The band gap of K2ZnSe2 is 3.4 eV.

KPbBiSe3 exhibits a band gap of approximately 0.58 eV.

How wide is the band gap in LiIn2CuSe4? It's 1.5 eV.

K2ZnSn2Se6's band gap is 1.71 eV.

The band gap of ZnSc2Se4 is 1.35 eV.

For copper tantalum selenide, the band gap is 2.35 eV.

Cu2GeS1.8Se1.2 (E_g = 1.43 eV) is a semiconductor.

NdMo6Se8 is a metallic conductor, and has no band gap.

For Pb0.91Ge0.09Se, E_g = 0.28 eV.

BaGa2SnSe6 is characterized by a band gap of about 1.95 eV.